The conduction band of AgLu(MoO₄)₂ lies about 3.08 eV above its valence band.

Mo₈Ga₄₁ is a metal (E_g = 0 eV).

What is the band gap of Mo₂Ti₂AlC₃? It has none, as it is a metal.

The conduction band of NaAl(MoO₄)₂ lies about 4.5 eV above its valence band.

MoWC₂ has no band gap: it is a metal.

Bi2Mo0.94W0.06O6 is characterized by a band gap of approximately 2.56 eV.